| Material | Gap (eV) |
|---|---|
| CaPd2Ge2 | 0 |
| PdSn | 0 |